Values from experiment

ZnGeAs2 (I-42d): Solubility limit of Cd on the Zn site of chalcopyrite ZnGeAs2: the largest Cd fraction x at which Zn-rich Zn1-xCdxGeAs2 is a single-phase solid solution (two phases for x between 0.2 and 0.85; temperature not stated) | measured | value 0.2 Cd fraction x of the Zn sites